Gap
- silver(I) iodate: 3.4 eV
- AgBi3S5: 0.6 eV